Some typical values of the band gap are 0 eV for Fe₃Th₇, 5.75 eV for thorium dioxide (ThO₂), 0.43 eV for thorium(IV) phosphide (Th₃P₄), 0 eV for ThTc₂, 2.22 eV for ThSO, 0 eV for thorium monosulfide (ThS), 3.6 eV for KTiNbO₅, 0 eV for Ti₂Rh, 0 eV for Ti₂InN and 2.5 eV for Fe₁₀Ti₁₀O₃₅.